The conduction band of Na2La2Ti3O10 lies around 3.5 eV above its valence band.

What is the band gap of La4InSbS9? It is about 2.07 eV.

The valence and conduction bands of Sr0.97La0.03TiO3 are separated by 3.12 eV.

$E_g$(La3TaO7) = 4.6 eV.

La2SnSe5 ($E_g$ = 1.65 eV) is a semiconductor.

LaCuOTe is known to have a band gap of approximately 2.31 eV.

LaPd3 is a metallic conductor, and has no band gap.

With a band gap of 1.4 eV, La2Co2Se2O3 is a semiconductor.

La3Ru8B6 is a metallic conductor, and has no band gap.

$E_g$(LaTaON2) = 2.0 eV.